The band gap is 0.1 eV for Hf0.3Ti0.7Se2, 1.8 eV for titanium(III) oxide chloride, 3.2 eV for strontium titanate, 3.52 eV for distrontium titanate, 2.2 eV for iron(III) titanate and 3.3 eV for Sr0.95Ti0.995Cu0.005O3.